By experiment, one obtains for Fe2.84O4 (Fd-3m) a unit cell of a = 8.38 Å.

By experiment, one obtains for Y6FeSb2 (P-62m) a unit cell of a = 8.158 Å, c = 4.193 Å.

By experiment, one obtains for LiCuSbO4 (Cmc21, powder, orthorhombic Cmc21) a unit cell of a = 5.749 Å, b = 10.883 Å, c = 9.743 Å.

By experiment, one obtains for H5C5BrNCl (P-1, 295 K) a unit cell of 12.59 Å³ per atom.

Measurements on PrNi2B2C (I4/mmm) yield a unit cell of a = 3.712 Å, c = 10.036 Å.

Measurements on Yb3PbO (Pm-3m) yield a unit cell of a = 4.859 Å, 22.94 Å³ per atom.

By experiment, one obtains for CuC4N3 (I41md, powder, beta, tetragonal, triply interpenetrating (10,3)-b nets, 298 K) a unit cell of a = 7.551 Å, c = 9.044 Å.

Measurements on Eu2Ir2O7 (Fd-3m, powder, cubic pyrochlore, 150 K) yield a unit cell of a = 10.299 Å.

Measurements on KMnAgSe2 (I4/mmm) yield a unit cell of a = 4.249 Å.

Measurements on Ni2P2S6 (C2/m, monoclinic layered) yield a unit cell of a = 5.811 Å, b = 10.089 Å, c = 6.628 Å.

By experiment, one obtains for TlCuZrSe3 (Cmcm) a unit cell of a = 3.847 Å, b = 14.381 Å, c = 10.15 Å.

By experiment, one obtains for NiS (R3m) a unit cell of a = 9.619 Å, c = 3.15 Å, 14.02 Å³ per atom.